Values from experiment

composition & method & value [meV] \\
\hline
Bi2Te3 (R-3m, 6 K): Photoemission estimate of the bulk gap at the zone centre (Dirac point to conduction-band bottom, not the fundamental gap) in Bi1.91Mn0.09Te3 at 6 K, down from 300 meV in undoped Bi2Te3; uncertainty ±20 & experiment & 230 \\
GaAs (F-43m, 4.2 K): Photon energy of the strongest zero-phonon photoluminescence line of W centres in GaAs, assigned to an internal d-d transition between two W states inside the band gap (not a level measured from a band edge) & experiment & 678 \\
CrPS4 (C2/m, powder, 2 K): Interlayer exchange constant Jc between Cr neighbours along c, in H = sum of J Si.Sj with S = 3/2; positive is antiferromagnetic, so layers alternating in sign lie below parallel ones & experiment & 0.16 \\
GaN (P63mc, film): Decrease of the optical band gap of wurtzite BxGa1-xN relative to GaN when 1.8% of the Ga is replaced by B (positive means the gap narrows) & experiment & 150 \\